CeYbS₃ is a semiconductor. Its bandgap is 1.3 eV. Li₄CdSn₂S₇ has a wider bandgap (2.59 eV) than SnS0.8Se1.2 (1.53 eV). Bi₂Te₂S is known to have a bandgap of 0.22 eV. The conduction band of SnBi₂S₄ lies approximately 0.54 eV above its valence band. AgAlS₂ possesses a bandgap of approximately 3.13 eV. Sb₂S₃ is a semiconductor. Its bandgap is 1.7 eV. CuGaS1.5Se0.5 has a wider bandgap (2.29 eV) than PtS (0.64 eV). Cu3NbS3.4Se0.6 is a semiconductor. Its bandgap is 2.44 eV.